| composition | unit cell, experimental |
|---|---|
| Zn2Pr3Sb3O14 (R-3m, powder, tripod kagome, rhombohedral pyrochlore derivative, hexagonal setting, 300 K) | a = 7.476 Å, c = 17.42 Å |